PbSnS₃ is characterized by an energy gap of 1.05 eV.

PbFe₁₂O₁₉ is a semiconductor whose energy gap is approximately 2.3 eV.

Pb₉As₄S₁₅ has an energy gap of 1.6 eV.

Consider Sr1.31Pb0.69GeSe4, which has an energy gap of 1.65 eV.

With an energy gap of 4.88 eV, PbCl₂ is a wide-gap material.

PbS is a narrow-gap material whose energy gap is 0.41 eV.